K2Na2Sn3S8 is characterized by a band gap of 2.38 eV.

NaCl's band gap is around 8.7 eV.

NaYbSe2 is a semiconductor with a band gap of around 1.9 eV.

For NaInS2, E_g = 2.3 eV.

NaTePO5's band gap is around 3.83 eV.

What is the band gap of Na2Te3Mo3O16? It is 2.95 eV.

Cs2NaBiCl6 has a 3.42 eV band gap.

NaTaO3 has a 4.0 eV band gap.

The band gap is 4.84 eV in Rb3Na(MoO4)2, against 4.07 eV in NaLa(WO4)2.